Some typical values of the bandgap are 2.28 eV for CsBiGeS₄, 0 eV for UCoGe, 3.47 eV for Cu₆Ge₆O₁₈, 0 eV for Ti₂GeC, 1.57 eV for Cu2GeS2.4Se0.6, 2.02 eV for Mg₂GeSe₄, 2.28 eV for Cu0.645Ga0.615Ge0.38S2, 0 eV for cobalt digermanide, 2.6 eV for Mn0.55Zn0.45GeN2 and 0.28 eV for Pb0.94Ge0.06Se.